Silver aluminium telluride has a band gap of 2.27 eV.

Ge(BiTe2)2 is known to have a band gap of 0.2 eV.

Indium monotelluride is a narrow-gap material. Its band gap is about 0.22 eV.

Tl4PbTe3 is a narrow-gap material. Its band gap is 0.19 eV.